CuAlTe2 has a 2.06 eV band gap. AlRu is a metal (E_g = 0 eV). LaAl3Pd2 is metallic, so its band gap is 0 eV. MnAl3 is a metallic conductor, and has no band gap. The conduction band of CuAlCl4 lies around 4.39 eV above its valence band. Al0.2Ga0.8Sb possesses a band gap of 0.94 eV.